Laboratory data

When FeCr2O4 (Fd-3m, normal spinel) is measured, the bulk modulus is 185 GPa.
When La2O3 (P-3m1, powder) is measured, the bulk modulus is 102 GPa.
Researchers measured Re2C (P63/mmc) and found that its bulk modulus is 396 GPa.
When Nd2Zr2O7 (Fd-3m, powder) is measured, the bulk modulus is 140 GPa.
When Sr2MgSi2O7 (P-421m) is measured, the bulk modulus is 107 GPa.
Researchers measured FeF2 (P42/mnm, 298 K) and found that its bulk modulus is 104 GPa.
Researchers measured Ni2SiO4 (Pnma, olivine, 300 K) and found that its bulk modulus is 165 GPa.
Researchers measured HoVO4 (I41/amd, powder) and found that its bulk modulus is 143 GPa.
Researchers measured CuFeS2 (I-42d, powder, chalcopyrite, tetragonal, 300 K) and found that its bulk modulus is 77 GPa.
Researchers measured RbN3 (I4/mcm, 295 K) and found that its bulk modulus is 18 GPa.
When Nb0.63Mo0.37 (Im-3m, 298 K) is measured, the bulk modulus is 200 GPa.
When As2O3 (Fd-3m, powder) is measured, the bulk modulus is 7 GPa.
When AlN (P63mc) is measured, the bulk modulus is 211 GPa.
When CaMgSi2O6 (C2/c) is measured, the bulk modulus is 112 GPa.
When MgCO3 (R-3c, powder, calcite structure, 300 K) is measured, the bulk modulus is 103 GPa.
When ZrMoFe (P63/mmc) is measured, the bulk modulus is 164 GPa.